composition	electrode voltage (experimental) [V]
LiMn2O4 (Fd-3m, for x below 0.4 in Li1-xMn2O4, by measurement in a battery electrolyte, for Li)	4